Laboratory data

TaAlO4 (C2/m, polycrystal, 94.5% dense, 298 K) by measurement -> thermal conductivity 3.9 W/(m K)